Laboratory data

In the laboratory, Rb2NiO2 (I4/mmm) shows a unit cell of a = 4.166 Å, c = 13.146 Å, 22.82 Å³ per atom.
According to lab measurements, GdP4H4NO12 (P21/c, 293 K) has a unit cell of 11.15 Å³ per atom.
According to lab measurements, K3WF6 (Fm-3m, 173 K) has a unit cell of a = 8.916 Å, 17.72 Å³ per atom.
According to lab measurements, Tb2Ge2O7 (P41212) has a unit cell of a = 6.856 Å, c = 12.47 Å.
In the laboratory, CuC6O10N2H4 (C2/c, 293 K) shows a unit cell of 10.21 Å³ per atom.
In the laboratory, Rb6CdO4 (P63mc, powder) shows a unit cell of a = 9.066 Å.
In the laboratory, Gd0.1Ce0.9Ni3 (P63/mmc) shows a unit cell of a = 4.981 Å, c = 16.559 Å.
According to lab measurements, CeRuSi2 (P21/m, monoclinic NdRuSi2-type) has a unit cell of a = 4.478 Å, b = 4.093 Å, c = 8.302 Å.
According to lab measurements, MgH2 (P42/mnm, powder, rutile, tetragonal, 300 K) has a unit cell of a = 4.517 Å, c = 3.022 Å.
According to lab measurements, V3S4 (C2/m) has a unit cell of a = 12.638 Å, b = 3.294 Å, c = 5.878 Å.
According to lab measurements, Ca1.11Mn0.89C2O6 (R-3) has a unit cell of a = 4.864 Å, c = 16.294 Å.
In the laboratory, RbLaO2 (R-3m) shows a unit cell of a = 3.739 Å, c = 19.64 Å, 19.82 Å³ per atom.
According to lab measurements, C8H24N2PbI4 (P21/c, Ruddlesden-Popper n=1, monoclinic) has a unit cell of a = 13.83 Å, b = 8.987 Å, c = 8.782 Å.
According to lab measurements, Cd0.96Cu0.04O (Fm-3m, film) has a unit cell of a = 4.681 Å.
In the laboratory, TlTmSe2 (R-3m, powder) shows a unit cell of a = 4.092 Å.
In the laboratory, NiBi3 (Pnma, orthorhombic NiBi3, Pnma setting, 300 K) shows a unit cell of a = 8.88 Å, b = 4.098 Å, c = 11.485 Å.
In the laboratory, ZnH8SO8 (P21/c) shows a unit cell of 8.79 Å³ per atom.
In the laboratory, Dy3Co11B4 (P6/mmm) shows a unit cell of a = 5.038 Å, c = 9.794 Å, 11.96 Å³ per atom.
According to lab measurements, Ti2Ni(PO5)2 (P21/c, powder) has a unit cell of a = 7.383 Å, b = 7.323 Å, c = 7.344 Å.
According to lab measurements, TmMnO3 (P63cm, powder, hexagonal ferroelectric, 300 K) has a unit cell of a = 6.095 Å, c = 11.381 Å.
In the laboratory, GeBi2O5 (Cmc21) shows a unit cell of a = 15.667 Å, b = 5.493 Å, c = 5.376 Å, 14.46 Å³ per atom.
According to lab measurements, C6H3O (P21/c) has a unit cell of 10.47 Å³ per atom.
In the laboratory, Pd0.99Te0.21Bi0.80 (P63/mmc) shows a unit cell of a = 4.208 Å, c = 5.694 Å.
In the laboratory, H12C4N5Cl (P21/c, 100 K) shows a unit cell of 9.57 Å³ per atom.
In the laboratory, CuB2S4O16 (P21/c, 300 K) shows a unit cell of 11.55 Å³ per atom.
According to lab measurements, CeNi5 (P6/mmm) has a unit cell of a = 4.878 Å.
According to lab measurements, Al0.77Sc0.23N (P63mc, film) has a unit cell of c = 4.988 Å.
According to lab measurements, Zn3As2O8 (P21/c) has a unit cell of 11.87 Å³ per atom.
According to lab measurements, C5H4 (P-1, 143 K) has a unit cell of 9.36 Å³ per atom.
According to lab measurements, PuCo2 (Fd-3m) has a unit cell of a = 7.081 Å.
In the laboratory, CeSiGe (I41/amd, polycrystal) shows a unit cell of a = 4.243 Å, c = 13.897 Å.
According to lab measurements, Sc0.75Zr0.25Al3 (Pm-3m) has a unit cell of a = 4.095 Å.